Reported measurements

SrFeO3 (Pm-3m): Moment per Fe (approximate) in the field-induced ferromagnetic state of cubic Sr1-xBaxFeO3, given as one value for the whole series from x = 0 to 1; the zero-field state is helimagnetic by measurement -> value 3.5 muB/Fe